Cu3Au is metallic, so its bandgap is 0 eV.

The valence and conduction bands of Cs3AuP2Se8 are separated by 2.24 eV.

Au2Al has a bandgap of 0 eV. It is a metal.

KPAuSe3's bandgap is approximately 1.93 eV.

Au5Sn is metallic, so its bandgap is 0 eV.

CaAu5 is a metal, with no bandgap.

For Rb2Au2I6, $E_g$ = 1.11 eV.

UAu2Si2 is metallic, so its bandgap is 0 eV.

Ta3Au has no bandgap: it is a metal.

The accepted value for the bandgap of Rb2Au2Cd2S4 is 2.81 eV.